Measured properties

TiS2 (P-3m1, powder) | experimental | unit cell a = 3.411 Å
Gd5Pt2In4 (Pbam, polycrystal, 295 K) | experimental | unit cell a = 18.204 Å, b = 8.046 Å, c = 3.677 Å
BaCoF4 (Cmc21) | experimental | unit cell a = 4.21 Å
NaAlTe2 (I4/mcm) | experimental | unit cell c = 6.71 Å
BaFeF5 (P21/c) | experimental | unit cell 15.30 Å³ per atom
Al3V0.97Sc0.03 (I4/mmm) | experimental | unit cell a = 3.783 Å, c = 8.337 Å
Ti4O7 (P-1) | experimental | unit cell 10.59 Å³ per atom
Mg0.375Mn0.625GeN2 (Pna21, wurtzite-type superstructure, orthorhombic, 293 K) | experimental | unit cell a = 5.501 Å, b = 6.656 Å, c = 5.227 Å
Bi0.926Er0.074VO4 (I41/amd) | experimental | unit cell a = 7.289 Å, c = 6.446 Å
Ce2Sn2O7 (Fd-3m, powder, cubic pyrochlore, 300 K) | experimental | unit cell a = 10.645 Å
Cd0.95Au1.05 (Pmma) | experimental | unit cell b = 3.148 Å
AgGaS2 (I-42d, chalcopyrite, 298 K) | experimental | unit cell a = 5.763 Å, c = 10.313 Å